What is the band gap of dirhodium phosphide? It has none, as it is a metal.

How wide is the band gap in Rb2MnP2Se6? It's 2.41 eV.

PdPAs possesses a band gap of about 0.45 eV.

Eg(ZGP) = 2.2 eV.

NaTePO5 has a 3.83 eV band gap.

Boron subphosphide has a band gap of 3.3 eV.